The accepted value for the band gap of Sr3SbN is approximately 1.15 eV.

The band gap in Li2SrSnS4 amounts to 3.1 eV.

SrTa2O6 (orthorhombic) is known to have a band gap of around 4.4 eV.

Bi3Sr is metallic, so its band gap is 0 eV.

What is the band gap of strontium dodecaaluminate? It is approximately 7.6 eV.

It takes 2.77 eV to lift an electron across the band gap of Sr2CoGe2S6O.